The conduction band of EuCu₂SnSe₄ lies approximately 1.55 eV above its valence band. CuAl0.5Ga0.5Se2 is a semiconductor with a forbidden gap of around 2.21 eV. Sr₂Cu(ClO)₂ possesses a forbidden gap of 2.0 eV. Consider Cu₂ZnSiTe₄, which has a forbidden gap of 1.47 eV. The conduction band of Cu₃Cd₂In₃S₈ lies 1.43 eV above its valence band. It takes around 3.4 eV to lift an electron across the forbidden gap of CuCl.